Table 8. Band gap of some solids
Material	E_g (eV)
antimony arsenide	0
Sn4As3	0
NaSnAs	0.65
La3AsS5Br2	2.83
As3W2	0
CaNi2As2	0